{"formula": "YSn3 (Pm-3m)", "source": "experimental", "unit cell": "a = 4.667 Å"}
{"formula": "YNbO4 (C2/c)", "source": "experimental", "unit cell": "b = 10.94 Å"}
{"formula": "NaCuC2 (P4/mmm, powder)", "source": "experimental", "unit cell": "a = 3.766 Å"}
{"formula": "C5H11Cl3GaSe (P-1, 120 K)", "source": "experimental", "unit cell": "12.73 Å³ per atom"}
{"formula": "MgH16C6O8 (P21/c, 293 K)", "source": "experimental", "unit cell": "8.87 Å³ per atom"}
{"formula": "CuO (Cc)", "source": "experimental", "unit cell": "10.16 Å³ per atom"}
{"formula": "KCdGeAs2 (P-1, 173 K)", "source": "experimental", "unit cell": "26.13 Å³ per atom"}
{"formula": "YTbV2O8 (I41/amd)", "source": "experimental", "unit cell": "a = 7.151 Å, c = 6.313 Å"}
{"formula": "LiNbO3 (R3c)", "source": "experimental", "unit cell": "a = 5.151 Å, c = 13.867 Å"}
{"formula": "NaMgF3 (Pnma, 50 K)", "source": "experimental", "unit cell": "a = 5.481 Å, b = 7.634 Å, c = 5.329 Å, 11.15 Å³ per atom"}
{"formula": "LuN (Fm-3m, powder, 295 K)", "source": "experimental", "unit cell": "a = 4.765 Å"}
{"formula": "CePd2Ge2 (I4/mmm, powder, ThCr2Si2-type tetragonal)", "source": "experimental", "unit cell": "a = 4.337 Å, c = 10.051 Å"}